Table 6. Band gap of some solids
Material	E_g (eV)
cobalt diphosphide	0.34
FePS	0.25
ScV0.3P0.7O4	3.94
sodium thiophosphate	4.05